cadmium pyrotantalate (Cd2Ta2O7)
Band gap: 3.35 eV

LiNb0.3Ta0.7O3
Band gap: 4.09 eV

CsNdTa2O7
Band gap: 4.4 eV

calcium tantalum oxynitride
Band gap: 2.4 eV